Forbidden gap
- Ba₃In₂Cu₂Se₂O₅: 1.32 eV
- PdRhO₂: 0 eV
- Ag₂GeO₃: 1.8 eV
- BaGeOS₂: 4.43 eV
- CsTi0.5W1.5O6: 3.5 eV
- Lu₃Ga₅O₁₂: 5.53 eV
- La₂O₃: 6.0 eV
- Y₂O₃: 5.6 eV
- Li₂GeO₃: 6.0 eV
- NaAl(MoO₄)₂: 4.5 eV